- SrNi2P2 (Immm, calorimetric): Debye temperature (measured) 348 K
- CaSb2 (P21/m, monoclinic, calorimetric): Debye temperature (measured) 231.3 K